Reported measurements

When Li1.2Ni0.2Co0.08Mn0.52O2 (R-3m, powder, layered alpha-NaFeO2 type with Li2MnO3-like ordering, hexagonal setting) is measured, the unit cell is a = 2.86 Å, c = 14.29 Å.

Researchers measured Yb2Be2SiO7 (P-421m, powder, 295 K) and found that its unit cell is c = 4.72 Å.

Researchers measured TbCd3 (Cmcm) and found that its unit cell is a = 6.96 Å, b = 10.97 Å, c = 4.85 Å, 23.2 Å³ per atom.

When GaAs0.9555N0.0445 (F-43m, film) is measured, the unit cell is a = 5.6 Å.